{"formula": "Mn2GaCo (F-43m): Change in the total magnetic moment per Ni atom added in place of Ga in Mn2CoNixGa1-x (slope of the moment per formula unit against x; positive means the moment rises)", "source": "lab-measured", "value [muB per Ni atom]": 5.92}